$E_g$(PbTe0.65Se0.35) = 0.3 eV.

For Pb₉As₄S₁₅, $E_g$ = 1.6 eV.

It takes 1.7 eV to lift an electron across the gap of PbO₂.

Pb₇S₂Br₁₀ has a gap of approximately 2.0 eV.

The gap of Pb₃Th is 0 eV, as it is metallic.

Pb0.94Sn0.06Se0.94Te0.06 ($E_g$ = 0.16 eV) is a narrow-gap material.

The accepted value for the gap of Pb₂WO₅ (C2/m) is 3.9 eV.

What is the gap of CsPbPSe₄? It is approximately 2.08 eV.

Pb₂Ti₄O₉F₂ is characterized by a gap of around 3.0 eV.

For PbSe0.5Te0.5, $E_g$ = 0.3 eV.